Forbidden gap
- Hg3Te2I2: 1.93 eV
- TlHgCl3: 2.74 eV
- Hg3Se2Br2: 2.22 eV
- Hg0.85Mn0.15Se: 0.41 eV
- HgCl2: 4.4 eV
- HgS: 2.0 eV